SrPd₂Ge₂ has a band gap of 0 eV. It is a metal.

What is the band gap of SrCr₂As₂? It has none, as it is a metal.

How wide is the band gap in SrHgSnS₄? It's around 2.72 eV.

For SrFe₄As₁₂, the band gap is zero.

SrCu₂Sb₂ has no band gap: it is a metal.

Strontium monoselenide (SrSe) ($E_g$ = 3.81 eV) is a wide-gap material.